The band-gap energy is 2.2 eV for Cu₃NaSn₂O₆, 0 eV for UPt₂Sn, 2.01 eV for SnS1.88Se0.12, 2.87 eV for CdSnSCl₂, 2.78 eV for K₂Au₂SnS₄ and 1.86 eV for TlGaSn₂Se₆.